Cu2GeS0.6Se2.4
Band gap: 1.07 eV

Li0.8Zn0.2Ge1.8Ga0.2N3
Band gap: 3.54 eV

Cu2CdGeS4
Band gap: 2.05 eV

Pb2GeSe4
Band gap: 1.42 eV

Ag8GeTe6
Band gap: 0.43 eV

GeP
Band gap: 0.9 eV